Y₄GaSbS₉ is known to have a bandgap of about 2.06 eV. Antimony telluroiodide (SbTeI) has a 1.28 eV bandgap. How wide is the bandgap in FeSb₂Te? It's approximately 0.27 eV. How wide is the bandgap in La₄InSbS₉? It's about 2.07 eV.